For GeTa3, the band gap is zero.

For Ta2Se, the band gap is zero.

Take the band gap of Sr2TaInO6 to be 3.84 eV.

With a band gap of 2.81 eV, Bi2InTaO7 is a semiconductor.

The accepted value for the band gap of AgNb0.35Ta0.65O3 is approximately 3.0 eV.

The band gap of Ta is 0 eV, as it is metallic.